Band gap
- Sb2S3: 1.7 eV
- CdEr2S4: 1.8 eV
- HfS2: 1.96 eV
- PbSnS3: 1.05 eV
- Ag0.5In0.5ZnS2: 1.95 eV
- Ag2PbGeS4: 1.68 eV
- Li2ZnSnS4: 2.87 eV
- Rh17S15: 0 eV
- La4FeSb2S10: 1.0 eV
- RuS2: 1.3 eV